The energy gap in Cd2P2Se6 amounts to 2.28 eV. LiCu3TiSe4 is a semiconductor. Its energy gap is approximately 1.86 eV.